Reported measurements

formula, source, value [GPa/K]
"Os (P63/mmc): Temperature slope dK/dT of the isothermal bulk modulus of hcp osmium (K0 = 435 GPa, uncertainty in slope 0.009 GPa/K), fitted to X-ray volumes measured up to 15 GPa and 1273 K. It equals K^2 times the pressure slope of the volume thermal expansion coefficient, so the negative sign means that expansion falls under pressure", measured, -0.061